[measured] CuBiSCl2 (Cmcm, orthorhombic Cmcm): unit cell = a = 3.978 Å, b = 12.763 Å, c = 8.604 Å
[measured] BaSeO3 (P21/m): unit cell = a = 4.677 Å, b = 5.645 Å, c = 6.851 Å
[measured] CrFeCoNi (Fm-3m): unit cell = a = 3.574 Å
[measured] Pr11Cd45 (F-43m, powder): unit cell = a = 21.848 Å
[measured] H6C2N2O (P21/c, 223 K): unit cell = 8.90 Å³ per atom
[measured] K3Ag3As2 (R-3m): unit cell = a = 5.99 Å, c = 21.35 Å, 27.64 Å³ per atom
[measured] ZrGeTe (P4/nmm): unit cell = a = 3.866 Å, c = 8.599 Å, 21.42 Å³ per atom
[measured] C9H6O7Yb (P-1, 295 K): unit cell = 10.81 Å³ per atom